The band gap is 1.32 eV for bismuth selenoiodide, 1.36 eV for potassium hexaiodoplatinate(IV), 1.65 eV for CsSnIBr₂, 2.37 eV for dimercury diiodide, 2.13 eV for HgI₂ (tetragonal), 1.38 eV for Cs2SnI5.28Cl0.72, 2.13 eV for Cs3Bi2Br4.44I4.56, 0.9 eV for AuTeI, 2.14 eV for TlSn₂I₅ and 2.02 eV for Bi₄Br₃IO₄.